Band gap
- RbSnAsS5: 2.07 eV
- TaCuS3: 1.24 eV
- NaAsS2: 2.23 eV
- In8S2.82Te12.18: 1.12 eV
- Rb2Gd4Cu4S9: 1.94 eV
- HgS: 2.0 eV